CeCo₉Si₄ is a metallic conductor, and has no energy gap. TaGe1.5Si0.5 has an energy gap of 0 eV. It is a metal. Ca₃SiO is a semiconductor whose energy gap is around 0.87 eV. The energy gap of LaNiSi is 0 eV, as it is metallic.